The accepted value for the band gap of Cu₆GeWSe₈ is about 1.59 eV.

How wide is the band gap in CuInSnSe₄? It's about 0.71 eV.

Ag₃AuSe₂ has a band gap of 0.9 eV.

For Na₃CuSnSe₄, E_g = 2.07 eV.